What is the bandgap of PrOs4As12? It has none, as it is a metal.

PrB2Rh2C is a metal, with no bandgap.

PrTi2Al20 has no bandgap: it is a metal.

Pr2Rh3Ge5 has a bandgap of 0 eV. It is a metal.